The band gap of CaMgZnN₂ is 2.45 eV.

It takes 12.2 eV to lift an electron across the band gap of MgF₂.

With a band gap of 2.6 eV, Mg₃As₂ is a semiconductor.

MgO's band gap is around 7.8 eV.

For LuB₂C₂, the band gap is zero.

For LuRh₄B₄, the band gap is zero.

Ba₃Lu₄O₉ has a band gap of approximately 5.64 eV.

LuRu₂ has no band gap: it is a metal.

Lu₂SO₂ (E_g = 4.48 eV) is a wide-gap material.

LuCo₂ is a metallic conductor, and has no band gap.